Band gap
- Cs2TeBr6: 2.2 eV
- Cs2TiBr6: 1.8 eV
- Cs2ZnGe3Te8: 1.07 eV
- Cs2Mo12Se14: 0 eV